Sn2SbSe2I3 exhibits a bandgap of 1.22 eV.

The bandgap of SrSn4 is 0 eV, as it is metallic.

The bandgap is 3.65 eV in BaSn(PO4)2, against 2.72 eV in SrHgSnS4.